mercuric chloride (HgCl2)
Band gap: 4.4 eV

mercury(II) sulfate (HgSO4)
Band gap: 4.13 eV

CdHgC4(SN)4
Band gap: 3.27 eV

TlHgCl3
Band gap: 2.74 eV

Cs2Hg6S7
Band gap: 1.63 eV

RbHgSbSe3
Band gap: 1.75 eV

In1.6Ga0.4HgSe4
Band gap: 1.69 eV

Hg3Se2Br2
Band gap: 2.22 eV

Tl2Hg3S4
Band gap: 2.05 eV

Cs2HgSe2
Band gap: 2.9 eV